Some typical values of the band-gap energy are 1.87 eV for CsSnCl0.3Br2.7 and 2.1 eV for CsSnBr2Cl.